Experimental results

Ca3TaGa3(SiO7)2 (P321) by measurement -> elastic constant C14 0.5 GPa
Mn0.98Mg0.01Ca0.01CO3 (R-3c) by measurement -> elastic constant C14 -17.3 GPa
AlPO4 (P3221) by measurement -> elastic constant C14 -12.4 GPa
SiO2 (P3221, 296 K) by measurement -> elastic constant C14 -18.06 GPa
AlPO4 (P3121) by measurement -> elastic constant C14 -12.4 GPa
As (R-3m, 295 K) by measurement -> elastic constant C14 -4.16 GPa